Going from Zn(IO3)2 to SrIBr, the band gap rises from 3.9 eV to 5.7 eV. For AgBr0.75I0.25, the band gap is around 2.45 eV. The valence and conduction bands of Cs2SnI5.28Br0.72 are separated by about 1.29 eV. Cs2NaScI6 is characterized by a band gap of 3.1 eV. For AgI (wurtzite), the band gap is 3.0 eV.